SiP is known to have a band gap of 1.71 eV. Lu₂Si₂O₇ (Eg = 7.15 eV) is an insulator.